The band gap is 0.6 eV for SiSbTe3, 2.05 eV for Cs(SbS2)2, 0 eV for Cu2Sb and 0.1 eV for PtSb2.